Measured properties

- Ag (Fm-3m): Enthalpy of mixing of the disordered fcc Ag-Au solid solution at 50 at.% Au, per atom, relative to pure solid Ag and Au (negative is exothermic): value (lab-measured) -48 meV/atom
- Cu (Fm-3m, 773 K): Heat released on forming disordered fcc Cu-Zn (alpha-brass) with 30 at.% Zn from the pure elements at 773 K, per atom of alloy; positive means exothermic, so the mixing enthalpy is -77.8 meV/atom: value (lab-measured) 77.8 meV/atom
- Ag (Fm-3m): Enthalpy of mixing of the disordered fcc Ag0.5Au0.5 solid solution (50 at.% Au) from pure solid Ag and Au, per atom of alloy; negative means exothermic mixing: value (lab-measured) -48 meV/atom
- Pt (Fm-3m, 1100 K): Enthalpy of mixing per atom of the disordered fcc alloy with 75% of the Pt atoms replaced by Rh, relative to pure Pt and Rh, at 1100 K; negative means mixing gives off heat: value (lab-measured) -21.3 meV/atom